The band gap of VN0.80 is 0 eV, as it is metallic.

Another example is Lu0.5Nd0.5VO4, with a band gap of 3.65 eV.